Reported measurements

compound, source, value [% of cation sites]
"AlN (P63mc, film): Approximate share of Al replaced by Cr at which the rocksalt phase first appears in sputtered wurtzite AlN films (metastable limit, not the equilibrium solubility)", measured, 30